HoNi0.92Sb (E_g = 0.15 eV) is a narrow-gap material.

The forbidden gap of Cu0.75Ni0.25 is 0 eV, as it is metallic.

Consider Ne, which has a forbidden gap of around 21.58 eV.

For Nd4Se3O4, E_g = 1.87 eV.

For NdGaO3, the forbidden gap is 3.8 eV.

NdTe2 is known to have a forbidden gap of about 0.48 eV.